Cu2CdSnSe4 is known to have a forbidden gap of 0.94 eV.

CdGa2S2Se2's forbidden gap is 2.67 eV.

The valence and conduction bands of ZrSe2 are separated by approximately 1.2 eV.

How wide is the forbidden gap in CdSe? It's 1.74 eV.

The forbidden gap in AgAlSe2 amounts to around 2.55 eV.

Consider Ba2YInSe5, which has a forbidden gap of approximately 2.31 eV.

CsCdTbSe3 is a semiconductor with a forbidden gap of about 2.67 eV.

How wide is the forbidden gap in Pb2TiOF(SeO3)2Cl? It's approximately 3.34 eV.

With a forbidden gap of 2.4 eV, Cs2HgSe2(H2O)2 is a semiconductor.

Consider RuSe2, which has a forbidden gap of 0.9 eV.